Na(FeSb3)4 is a metallic conductor, and has no band gap. Consider CaFeOS, which has a band gap of 1.43 eV. The band gap of Fe is 0 eV, as it is metallic. FeAs has a band gap of 0 eV. It is a metal. Cs2FeP2Se6 is a semiconductor with a band gap of 2.02 eV. The conduction band of K2Fe4O7 lies around 1.44 eV above its valence band.